Ba3NaN is metallic, so its bandgap is 0 eV. K8Na3Tl13 has a bandgap of 0 eV. It is a metal. How wide is the bandgap in NaGe3P3? It's around 2.06 eV. Take the bandgap of Na2SrSiS4 to be about 3.87 eV. NaHfCuS3 has a bandgap of around 1.5 eV. Cs2NaLa0.995Ce0.005Br6 possesses a bandgap of 5.95 eV. Na0.75Cu0.25In5S8 has a 1.85 eV bandgap. E_g(sodium metavanadate (NaVO3)) = 3.1 eV. Consider sodium tetratungstate (Na2W4O13), which has a bandgap of approximately 3.1 eV. How wide is the bandgap in Na3BiO4? It's 2.61 eV.